VRu is a metal, with no band gap. What is the band gap of Ru₂UZn₂₀? It has none, as it is a metal. The valence and conduction bands of RuTe₂ are separated by 0.25 eV. Cr₃Ru has a band gap of 0 eV. It is a metal. How wide is the band gap in RuS1.90? It's 1.25 eV. What is the band gap of Ru? It has none, as it is a metal. Li₂RuO₃ is a narrow-gap material with a band gap of 0.11 eV. RuW is metallic, so its band gap is 0 eV. URuSn is a metallic conductor, and has no band gap. It takes around 1.08 eV to lift an electron across the band gap of Ru₂Si₃ (orthorhombic).